| Compound | Gap (eV) |
|---|---|
| AuZn | 0 |
| AuTh₂ | 0 |
| cesium auride (CsAu) | 2.5 |
| AuIn | 0 |